TbMn2O5
Band gap: 1.4 eV

PbTb2Te4
Band gap: 0.49 eV

Tb2O3
Band gap: 3.8 eV

Tb4GaSbS9
Band gap: 2.44 eV